Reported measurements

CsSnCl3 (Pm-3m, film) | measured | ionisation energy 6.44 eV
CH(NH2)2SnI3 (Pm-3m, film) | measured | ionisation energy 5.34 eV
CsSnI3 (Pnma, film) | measured | ionisation energy 5.74 eV
CsSnBr3 (Pm-3m, film, cubic perovskite) | measured | ionisation energy 5.82 eV
Cs3Sb2I9 (P-3m1, film) | measured | ionisation energy 5.6 eV
GeS (Pnma, orthorhombic layered) | measured | ionisation energy 5.74 eV
GeSe (Pnma, surface, orthorhombic (GeS-type, Pnma)) | measured | ionisation energy 5.47 eV
Ge (Fd-3m, (111) face) | measured | ionisation energy 4.74 eV
TiO2 (P42/mnm, (110) face) | measured | ionisation energy 8.2 eV
CuSCN (P63mc, film, beta-CuSCN) | measured | ionisation energy 5.72 eV
GaAs (F-43m, (110) face) | measured | ionisation energy 5.56 eV
CuCSN (P63mc, film) | measured | ionisation energy 5.67 eV
MnTe (P63mc, film) | measured | ionisation energy 5 eV
C22H12S2 (P21) | measured | ionisation energy 5.02 eV